Band gap
- Gd2SeO2: 3.6 eV
- gadolinium chromite (GdCrO3): 3.21 eV